Experiments find that CeIn3 (Pm-3m, at 1.8 K, by inelastic neutron scattering, on a mosaic of single crystals) has a highest magnon energy of 2.8 meV. Experiments find that Mn(BiTe2)2 (R-3m, roughly, at 7.8 K, by inelastic neutron scattering, on a powder) has a highest magnon energy of 3.5 meV.